FeVO₄
Band gap: 2.1 eV

Lu0.5Pr0.5VO4
Band gap: 3.21 eV

KVO₃
Band gap: 3.1 eV

CeV₂BiO₈
Band gap: 1.69 eV